Some typical values of the bandgap are 0 eV for PuPt2In7 and 1.99 eV for Li3InP2.